Table 7. Gap of some solids
Material	E_g (eV)
LaGa₂	0
Ga0.997B0.003Se	1.96
BiGaTeO₆	3.49
GaN	3.4
Zn0.9Mn0.1Ga2Se4	2.34
Li₃GaP₂	2.18
Cu₃GdS₃	1.62
Gd₂Sn₂O₇	4.9
Gd₃Ga₅O₁₂	5.7
CsHgGdSe₃	2.54